EuErCuSe₃ has a 1.79 eV gap.

K₂Zn₃Se₄ has a gap of 3.0 eV.

For In2FeS3.6Se0.4, the gap is about 1.33 eV.

What is the gap of calcium monoselenide? It is about 3.85 eV.